Reported measurements

As measured, KClO3 (P21/m, 298.15 K) is found to have a heat capacity of 100.3 J/(mol K). As measured, GaAs (F-43m, 300 K) is found to have a heat capacity of 47.3 J/(mol K). As measured, BaS (Fm-3m, 295 K) is found to have a heat capacity of 49.38 J/(mol K). BaRu2As2 (I4/mmm, polycrystal, 295 K) was studied experimentally, and its heat capacity equals 120 J/(mol K). As measured, FeCl2 (R-3m, 298.15 K) is found to have a heat capacity of 76.71 J/(mol K). Ag2S (P21/c, 298.15 K) was studied experimentally, and its heat capacity equals 76.5 J/(mol K). As measured, KTaO3 (Pm-3m, powder, 303.15 K) is found to have a heat capacity of 100 J/(mol K). Tb2Ge2O7 (P41212, polycrystal, 298 K) was studied experimentally, and its heat capacity equals 227.1 J/(mol K). As measured, Cs2UO4 (I4/mmm, 298.15 K) is found to have a heat capacity of 152.7 J/(mol K). As measured, C6H4N2O4 (P21/c, 298 K) is found to have a heat capacity of 190 J/(mol K). As measured, KBH4 (Fm-3m, powder, 298.15 K) is found to have a heat capacity of 96.06 J/(mol K). CaF2 (Fm-3m, 298.15 K) was studied experimentally, and its heat capacity equals 66.99 J/(mol K). As measured, InSe (R3m, 298.15 K) is found to have a heat capacity of 49.42 J/(mol K). As measured, Y2O3 (Ia-3, 298.15 K) is found to have a heat capacity of 102 J/(mol K). BaCO3 (Pnma, 298.15 K) was studied experimentally, and its heat capacity equals 86 J/(mol K). Fe3Al2Si3O12 (Ia-3d, 298.15 K) was studied experimentally, and its heat capacity equals 343.2 J/(mol K). SmAg2Ge2 (I4/mmm, 300 K) was studied experimentally, and its heat capacity equals 122 J/(mol K). As measured, C6H5NO2 (C2/c, 298.15 K) is found to have a heat capacity of 144.3 J/(mol K). CePO4 (P21/c, 298 K) was studied experimentally, and its heat capacity equals 106.4 J/(mol K). Cu2ZnSnS4 (I-4, polycrystal, 295 K) was studied experimentally, and its heat capacity equals 190 J/(mol K). As measured, Na3AlF6 (P21/c, 298.15 K) is found to have a heat capacity of 217.4 J/(mol K). InP (F-43m, 300 K) was studied experimentally, and its heat capacity equals 45.5 J/(mol K). Co2SiO4 (Pnma, olivine, 298.15 K) was studied experimentally, and its heat capacity equals 133.4 J/(mol K). Zr (P63/mmc, 298.15 K) was studied experimentally, and its heat capacity equals 25.4 J/(mol K).